The conduction band of zinc diarsenide lies approximately 0.92 eV above its valence band.

For Ba2As1.25Sb0.75S5, E_g = 1.82 eV.

Another example is Ga2.25As0.75Se2.25, with a bandgap of 1.7 eV.

The bandgap in Cu₃AsSe₄ (I-42m) amounts to about 0.88 eV.

The valence and conduction bands of KSnAs are separated by about 0.65 eV.

GaP0.5As0.5 possesses a bandgap of 2.03 eV.